Values from experiment

By experiment, one obtains for CeO2 (Fm-3m, powder, cubic fluorite, UV-vis absorption) a smallest direct gap of 3.3 eV.